IrS2 and (K3I)SmB12(GaS4)3 have band gaps of 0.9 and 2.35 eV, respectively.

Ag2PbSiS4 is a semiconductor. Its band gap is 1.87 eV.

SrLaCuS3 is a semiconductor. Its band gap is about 1.86 eV.

SnS1.62Se0.38 has a 1.79 eV band gap.

The band gap in C2H8CdI2N4S2 amounts to 3.83 eV.

With a band gap of 3.27 eV, Na2In2SiS6 is a wide-gap material.

Nd2SO2 has a band gap of 4.28 eV.

La(OH)SO4 has a 5.18 eV band gap.

Li6PS5I possesses a band gap of 3.91 eV.